Bi2Te2S
Gap: 0.22 eV

RuSb2Te
Gap: 1.2 eV

CuAlTe2
Gap: 2.06 eV

LiGaTe2
Gap: 2.31 eV

TeI (α)
Gap: 1.32 eV

Hg0.8Cd0.2Te
Gap: 0.17 eV

HgIn2Te4
Gap: 0.86 eV

Bi2Te1.584S1.416
Gap: 0.2 eV

MnTe
Gap: 1.3 eV

SmTe
Gap: 0.63 eV